Band gap
- Rb4CuSb2Cl12: 0.9 eV
- Rb3Cu8S6: 0 eV